The gap of Cu₃Cd₂In₃S₈ is 1.43 eV.

$E_g$(Cd3As1.32P0.68) = 0.23 eV.